| Compound | $E_g$ (eV) |
|---|---|
| YBi | 0 |
| BiOBr0.625I0.375 | 1.84 |
| Bi4Ge3O12 | 4.1 |
| Al2Ag2Bi2S3Cl8 | 2.2 |
| CoBi | 0 |
| Bi4Rh | 0 |
| EuFBiS2 | 0 |
| Ca4Bi6O13 | 2.82 |
| BiOBr0.375I0.625 | 1.76 |
| YPdBi | 0.1 |